Laboratory data

formula & method & unit cell \\
\hline
Cd2Ge7O16 (P-4b2) & experiment & a = 11.31 Å, c = 4.63 Å, 11.8 Å³ per atom \\